## GaP (P63mc, nanostructure): Upper bound on the In fraction x on the Ga site at which the lowest gap of wurtzite In(x)Ga(1-x)P changes from pseudo-direct (weak, as in GaP) to direct (bright) as In is added; the change lies between x = 0.28 and 0.41, each +/- 0.04
Measured results
value: 0.41 In fraction x